Experimental results

- Ta2CS2 (P-3m1): unit cell (measured) a = 3.265 Å, c = 8.537 Å
- NiH12C6Br2N4O2 (P21/c, 223 K): unit cell (measured) 11.40 Å³ per atom
- H6C2SeSCl2 (P21, 100 K): unit cell (measured) 13.97 Å³ per atom
- Mn2ZnAs2 (P-3m1): unit cell (measured) a = 4.099 Å, c = 6.572 Å, 19.13 Å³ per atom
- TiN0.96 (Fm-3m, 94% dense): unit cell (measured) a = 4.243 Å
- Ba2ErNbO6 (Fm-3m): unit cell (measured) a = 8.419 Å
- Sn0.98B0.02O2 (P42/mnm, nanostructure): unit cell (measured) a = 4.745 Å
- Ba2MnP4H6O16 (P21/c, 173 K): unit cell (measured) 11.32 Å³ per atom
- V2O5 (Pmmn, powder, 12 K): unit cell (measured) b = 11.523 Å
- ZrNiAl (P-62m): unit cell (measured) c = 3.466 Å
- Sr3Co2Cl2O5 (I4/mmm): unit cell (measured) a = 3.914 Å, c = 24.01 Å, 15.33 Å³ per atom
- RbIO2F2 (Pca21): unit cell (measured) c = 8.652 Å
- Zn4B6SeO12 (I-43m, 100 K): unit cell (measured) a = 7.681 Å, 9.85 Å³ per atom
- YCo (Cmcm): unit cell (measured) a = 4.106 Å, b = 10.358 Å, c = 3.906 Å
- ScAlO3 (Pnma, 283 K): unit cell (measured) a = 5.232 Å, b = 7.205 Å, c = 4.937 Å, 9.30 Å³ per atom
- Mn2Fe3Si3O12 (Ia-3d): unit cell (measured) a = 11.73 Å, 10.09 Å³ per atom
- Tb2Au5F21 (P-1): unit cell (measured) 15.35 Å³ per atom
- PbI2 (P63mc, 4-layer polytype): unit cell (measured) c = 13.958 Å
- HoGa3 (Pm-3m): unit cell (measured) a = 4.226 Å, 18.87 Å³ per atom
- CaMgSi (Pnma, 100 K): unit cell (measured) a = 7.441 Å, b = 4.41 Å, c = 8.292 Å, 22.68 Å³ per atom
- PH15C6 (P21/c, 102 K): unit cell (measured) 8.93 Å³ per atom
- SnF4 (I4/mmm): unit cell (measured) a = 4.05 Å, c = 7.93 Å, 13.01 Å³ per atom
- Sr2InReO6 (P21/c, powder, 4 K): unit cell (measured) a = 5.689 Å, b = 5.713 Å
- Ba2GdInTe5 (Cmc21, 153 K): unit cell (measured) c = 14.078 Å